LuGe₂ has no bandgap: it is a metal. Tl₄GeSe₄ (E_g = 1.6 eV) is a semiconductor. Consider Ge(BiTe₂)₂, which has a bandgap of around 0.2 eV. Ag₂PbGeS₄ has a 1.68 eV bandgap.